Take the band gap of potassium hexabromotellurate(IV) (K2TeBr6) to be 2.17 eV.

Potassium graphitide is a metal, with no band gap.

Potassium hexaiodotellurate(IV) (Eg = 1.38 eV) is a semiconductor.

The band gap of KPbBiSe3 (0.58 eV) is narrower than that of K2SbF2Cl3 (4.01 eV).

Potassium tetratitanate (K2Ti4O9) (Eg = 3.54 eV) is a wide-gap material.